Table 7. Band gap of some solids
Material	E_g (eV)
BaCeCuS₃	1.8
CeRh₃B₂	0